Nb2CS2
Bandgap: 0 eV

Na3C3N3O3
Bandgap: 5.06 eV

K2Pb3C3O9F2
Bandgap: 4.32 eV

RbCdCO3F
Bandgap: 5.35 eV

C2ReW
Bandgap: 0 eV

VC0.5
Bandgap: 0 eV